Sb0.4Bi0.6SeI (Eg = 1.34 eV) is a semiconductor. GeI₂ is a semiconductor with a bandgap of around 2.59 eV. Cs₂SnI₂Cl₂ is a semiconductor. Its bandgap is around 2.62 eV. Cs₂Au₂I₆'s bandgap is around 1.31 eV.